Table 5. Forbidden gap of some solids
Material	$E_g$ (eV)
LaInPt	0
UPt4Ir	0
Li2PtO3	2.3
Cs2PtCl6	2.16